LuCu2Si2 is a metal, with no bandgap. The bandgap in LiIn2CuSe4 amounts to around 1.5 eV. The bandgap is 1.86 eV in LiCu3TiSe4, against 1.6 eV in Cu2HgGeS4.